{"formula": "ZnCO3 (R-3c, powder, along a): Mean linear compressibility of the hexagonal a axis of smithsonite under hydrostatic pressure (not biaxial strain), 0 to about 8 GPa at room temperature: fractional shortening of a per GPa, positive meaning that the axis contracts", "source": "measured", "value [10^-3 per GPa]": 1.6}